{"formula": "MgF2 (P42/mnm, 298 K)", "source": "experimental", "shear modulus [GPa]": 54.7}
{"formula": "PuO2 (Fm-3m, polycrystal)", "source": "experimental", "shear modulus [GPa]": 95}
{"formula": "Cu (Fm-3m, fcc, 300 K)", "source": "experimental", "shear modulus [GPa]": 47.54}
{"formula": "Mg(HO)2 (P-3m1)", "source": "experimental", "shear modulus [GPa]": 33.4}
{"formula": "Ti2AlC (P63/mmc, polycrystal)", "source": "experimental", "shear modulus [GPa]": 119}
{"formula": "Eu2O3 (C2/m, polycrystal)", "source": "experimental", "shear modulus [GPa]": 58.4}
{"formula": "La (P63/mmc, 4-layer polytype)", "source": "experimental", "shear modulus [GPa]": 14.3}
{"formula": "SiC (F-43m, zinc blende (3C, beta))", "source": "experimental", "shear modulus [GPa]": 192}
{"formula": "Ti3SiC2 (P63/mmc, polycrystal)", "source": "experimental", "shear modulus [GPa]": 142}
{"formula": "EuAgSb (P63/mmc, ceramic, hexagonal, Ag site fully occupied)", "source": "experimental", "shear modulus [GPa]": 30.4}
{"formula": "Sm2Zr2O7 (Fd-3m, powder)", "source": "experimental", "shear modulus [GPa]": 90}
{"formula": "Ca3Al2Si3O12 (Ia-3d, ceramic, cubic garnet, 300 K)", "source": "experimental", "shear modulus [GPa]": 106}